For Sr2CaMoO6, Eg = 2.7 eV. KLaTiO4 is a wide-gap material with a band gap of about 4.09 eV. The conduction band of Sr2TaInO6 lies about 3.84 eV above its valence band. SmOCl (Eg = 4.74 eV) is a wide-gap material. Take the band gap of CeVO4 to be 1.8 eV. Consider Ti0.99Sn0.01O2, which has a band gap of 3.32 eV.